Some typical values of the forbidden gap are 0.93 eV for Cu0.75Ag0.2InTe2, 1.35 eV for indium(III) phosphide, 2.8 eV for NaIn0.9Fe0.1O2 and 0 eV for YbInCu4.